Te3Cl2 is characterized by an energy gap of 1.52 eV.

Cs3Sb0.26Bi1.74Cl9 is a semiconductor. Its energy gap is approximately 2.95 eV.

The energy gap is 7.5 eV in SrCl2, against 3.21 eV in Zn2NCl.